The bandgap is 2.58 eV in Rb2CdP2Se6, against 2.42 eV in AgAlP2Se6. E_g(Pb2Se2O7) = 3.49 eV. What is the bandgap of La3Se4? It has none, as it is a metal. Ga0.6In1.4Se3 exhibits a bandgap of 2.09 eV. For SnSe0.9Te0.1, E_g = 0.76 eV.